Table 7. Bandgap of some solids
Material	$E_g$ (eV)
HoNiSb	0.15
holmium oxide	5.3
holmium (Ho)	0
holmium orthoniobate (HoNbO₄)	4.93
HoNi0.92Sb	0.15
holmium chromite (HoCrO₃)	3.29